The bandgap of K10Zn4Ge4S17 is around 3.34 eV. ZrGe is a metal (Eg = 0 eV). How wide is the bandgap in RbGeBr3? It's about 2.74 eV. GeI2 is a semiconductor whose bandgap is about 2.59 eV. It takes 1.59 eV to lift an electron across the bandgap of Cu6GeWSe8. What is the bandgap of Ba4Ge3S9Cl2? It is 2.91 eV.